Ga0.6In1.4Se3 has a gap of 2.09 eV. Lithium metagallate is an insulator. Its gap is around 5.6 eV. Thallium gallium disulfide (TlGaS2) is known to have a gap of approximately 2.45 eV. What is the gap of ThGa2? It has none, as it is a metal. The gap is 2.8 eV in Dy3GaS6, against 1.7 eV in Ga2.25As0.75Se2.25.